SrP2
Energy gap: 1.3 eV

MgTi2(PO5)2
Energy gap: 3.37 eV